Rb2SnBr5.5I0.5 exhibits a bandgap of 2.29 eV. RbCuZrSe3 is a semiconductor whose bandgap is 0.95 eV.